TmIn₃ is metallic, so its bandgap is 0 eV.

In₄Se₃ is a semiconductor whose bandgap is around 0.65 eV.

With a bandgap of 2.8 eV, NaIn0.9Fe0.1O2 is a semiconductor.

LiInS₂'s bandgap is around 3.57 eV.

Zn₅In₂S₈ possesses a bandgap of 2.84 eV.

The bandgap of In₂Au is 0 eV, as it is metallic.